LiGa0.55In0.45Te2 is characterized by a band gap of about 1.84 eV. How wide is the band gap in Ba₂BiInSe₅? It's about 1.4 eV.